## GaAs (F-43m, 298 K): Isothermal bulk modulus B = -V dP/dV at zero pressure and 25 °C, which sets the initial shrinkage of the cell under hydrostatic pressure (positive: the volume falls as pressure rises)
Measured results
value: 746.6 kbar

## NaNO3 (R-3c): Zero-pressure bulk modulus K0 = -V dP/dV of calcite-type NaNO3 from its volume compression under pressure (with K' = 6.6); uncertainty 6 kbar
Measured results
value: 258 kbar

## CuPt (R-3m): Pressure up to which the L1_1 ordered structure of CuPt was found to remain stable (a lower limit: no high-pressure modification was found)
Measured results
value: 120 kbar

## RuPbO3 (Pnma, powder): Approximate hydrostatic pressure at which the Pnma to Imma structural (orbital-ordering) transition of PbRuO3, at 90 K at ambient pressure, is suppressed towards zero temperature, so that Pnma persists on cooling
Measured results
value: 50 kbar

## Ca (Fm-3m, 295 K): Approximate pressure at which the room-temperature electrical resistance of calcium peaks: the resistance rises monotonically on compression up to this pressure and falls beyond it (sample resistance in an opposed-anvil cell, so not strictly hydrostatic)
Measured results
value: 180 kbar

## HgS (F-43m, powder): Approximate pressure at which zinc-blende HgS with 2.8% of the Hg replaced by Co starts to turn into the cinnabar phase on loading (the change is complete at about 22 kbar)
Measured results
value: 7 kbar

## SmS (Fm-3m, black to golden SmS (isostructural, cubic), 300 K): black to golden isostructural first-order transition (Pc1)
Measured results
value: 7 kbar

## NaHO (Cmcm, powder): Pressure, on compression at room temperature, of the first-order transition of layered NaOH (Cmcm at ambient pressure) to its denser high-pressure phase. The source does not name the product; the pressure matches that of phase V (Pbcm)
Measured results
value: 10 kbar

## CaFe2As2 (Fmmm, powder, collapsed tetragonal, 50 K): transition to collapsed tetragonal phase at 50 K
Measured results
value: 3.5 kbar

## LaAu0.970Sb2 (P4/nmm, tetragonal ZrCuSi2 type, 0 K): suppression of CDW1 to zero temperature
Measured results
value: 17 kbar

## CdTe (Fm-3m): Pressure at which zinc blende CdTe transforms to rocksalt on compression at room temperature (onset of the resistance drop, +/- 1.8 kbar); rocksalt is the high-pressure phase
Measured results
value: 33.3 kbar

## ReO3 (Pm-3m, 300 K): Critical pressure at 300 K above which cubic Pm-3m ReO3 turns into the phase with rotated octahedra (Im-3); Pm-3m is the stable phase below it
Measured results
value: 5.2 kbar

## Ni3Al (Pm-3m, cubic Cu3Au type (L1_2), 0 K): ferromagnetic to paramagnetic quantum phase transition, from peak in T^2 resistivity coefficient
Measured results
value: 82 kbar

## Si (Fd-3m): Pressure at which diamond-structure Si transforms to the metallic β-Sn structure on compression at room temperature (±5 kbar)
Measured results
value: 125 kbar

## ReO3 (Pm-3m, cubic Pm-3m to tilted tetragonal P4/mbm, 300 K): second-order transition from Pm-3m to P4/mbm at room temperature
Measured results
value: 5.2 kbar

## H4NF (P63mc, 295 K): Pressure at which wurtzite NH4F (phase I) transforms on compression to the denser phase II, at room temperature
Measured results
value: 3.8 kbar